Hg0.316Cd0.684Se is a semiconductor whose bandgap is 1.03 eV. What is the bandgap of Cd0.245Hg0.755Te? It is about 0.14 eV. Cd3P2 is a semiconductor with a bandgap of 0.55 eV. Ag5Cd8 is a metal, with no bandgap.